IrSe₂ is characterized by a band gap of approximately 1.0 eV.

K₂Zn₃Se₄ exhibits a band gap of around 3.0 eV.

GaSe is a semiconductor. Its band gap is 2.05 eV.

Al₂Se₃ is a wide-gap material. Its band gap is 3.1 eV.